Consider Y0.667Cu3Ti4O12, which has a band gap of approximately 1.8 eV.

Cu2CdGeSe4 exhibits a band gap of around 1.2 eV.

K2TiCu2S4 has a 2.04 eV band gap.

RbCuTeS3 is a semiconductor whose band gap is 1.95 eV.

The band gap of Na0.75Cu0.25In5S8 is about 1.85 eV.

Consider Ba(CuSe)2, which has a band gap of about 1.63 eV.